Consider Rb₃Sb₂Br₉, which has a bandgap of about 2.48 eV. CsPbBr2.1Cl0.9 is a semiconductor whose bandgap is around 2.47 eV. CsSnBr2.01Cl0.99's bandgap is approximately 2.1 eV. With a bandgap of 2.1 eV, CsSnBr₂Cl is a semiconductor. Rb₃Bi₂Br₉ is characterized by a bandgap of about 2.62 eV. BiOBr0.875I0.125 is known to have a bandgap of 2.0 eV. Cs3Bi2Br4.44I4.56 has a wider bandgap (2.13 eV) than Cs₂Sn₂Br₃I₃ (1.56 eV). The accepted value for the bandgap of CsPb₂Br₅ is about 3.4 eV. The accepted value for the bandgap of Cs2SnCl4.25Br1.75 is 3.77 eV.